Zr0.8Ti0.2S3 is characterized by a bandgap of about 1.65 eV.

Cesium titanium(IV) bromide (Cs2TiBr6) is a semiconductor. Its bandgap is approximately 1.8 eV.

Thorium disilicide is a metallic conductor, and has no bandgap.

Thorium(IV) nitride has a bandgap of 1.7 eV.